Table 4. Bandgap of some solids
Material	E_g (eV)
HgCr2S4	1.4
Zr0.8Ti0.2S3	1.65